BaLa2Ti3O10 is known to have a band gap of 3.33 eV. OsTi is metallic, so its band gap is 0 eV. The band gap of TiBe2 is 0 eV, as it is metallic. Consider Fe10Ti10O35, which has a band gap of 2.5 eV.